| Compound | Band gap (eV) |
|---|---|
| iron ditelluride (FeTe₂) | 0.92 |
| Cs₂FeP₂Se₆ | 2.02 |
| PrFeO₃ | 1.99 |
| LaBiFe₂O₆ | 2.17 |
| TaFe₂ | 0 |
| BiFeWO₆ | 2.35 |
| ZnFe₄CoO₈ | 1.31 |
| iron pyroborate | 3.6 |
| Bi₆Fe₂Ti₃O₁₈ | 2.5 |
| iron(III) vanadate (FeVO₄) | 2.1 |